Band gap
- LuOs₃B₂: 0 eV
- LuRhO₃: 2.2 eV
- Lu0.5Yb0.5VO4: 3.66 eV
- LuGa₃: 0 eV